MoIr
Bandgap: 0 eV

Mo3Tc
Bandgap: 0 eV

Mo2GaC
Bandgap: 0 eV

lanthanum(III) molybdate
Bandgap: 3.6 eV